Ga₂Te₃
Band gap: 1.1 eV

Bi2Te2.1Se0.9
Band gap: 0.33 eV